Take the bandgap of SbTaO4 to be 3.7 eV.

LuFe2O4 exhibits a bandgap of approximately 0.5 eV.